| compound | value [A], lab-measured |
|---|---|
| ZnS (F-43m, (110) face): Relaxation of the clean (110) surface of a thick zinc-blende ZnS crystal: displacement of the first-layer S atoms from their bulk positions along the surface normal, 0.08 A outward (positive means toward the vacuum) | 0.08 |
| RuO2 (P42/mnm, powder): Distance from Co on the Ru site to its eight metal neighbours (Ru or Co) along the cell's body diagonals, in rutile RuO2 with 20% of the Ru replaced by Co (±0.01 Å) | 3.52 |
| Pt (Fm-3m): Cubic lattice constant of fcc Pt compressed to 14.7 ± 1.7 GPa (ruby scale, helium medium) at room temperature, down from 3.92268 A at ambient pressure | 3.8609 |
| BiI (C2/m, 300 K): Lattice constant a of alpha-Bi4I4 (C2/m, double-layer stacking) at 300 K; it grows by 0.143 A to 14.394 A in beta-Bi4I4 (C2/m, single-layer stacking) at 310 K | 14.251 |
| CoTe2 (Pnnm, powder): Cubic lattice constant a of CoTe2 in the pyrite structure (Pa-3) instead of the Pnnm marcasite structure; absolute value, not a difference (the Pnnm cell in the same powder has axes 3.8879, 5.3209 and 6.328 A) | 6.3186 |
| AlF3 (R-3c, powder, 295 K): Hexagonal lattice constant a when compressed to 49.3 GPa (4.9295 Å at zero pressure) | 4.191 |
| CaF2 (Fm-3m, nanostructure): Er-Ca second-shell distance around Er3+ on the Ca site in CaF2 with 0.5 mol% Er (12 Ca neighbours), close to the host's Ca-Ca distance | 3.91 |
| Ca2N (R-3m, powder, 295 K): Lattice constant a (hexagonal axes) of layered R-3m Ca2N compressed to 4.1 GPa at room temperature (the value itself, not a change) | 3.553 |
| Bi2TeSe2 (R-3m, powder): Lattice constant c (hexagonal axes) of rhombohedral Bi2Se2Te compressed to 1.8 GPa | 28.768 |
| AlF3 (R-3c, powder, 295 K): Hexagonal lattice constant c of R-3c AlF3 compressed to 39.1 GPa, down from 12.4456 Å at ambient pressure | 12.122 |
| NaAlSi (P4/nmm, powder, 295 K): Al-Si bond length at 0.25 GPa and room temperature (absolute value; lowest point of a compression run, in which the bond shortens) | 2.5983 |
| NbPO5 (Pnma): Lattice constant c of the tetragonal P4/n polymorph of NbPO5 (the value in that phase itself, not a difference from the Pnma phase) | 4.1037 |